Band gap
- C14H10: 3.9 eV
- Na2HC3N3O3: 5.06 eV
- K2PdC2: 2.55 eV
- LaNiC2: 0 eV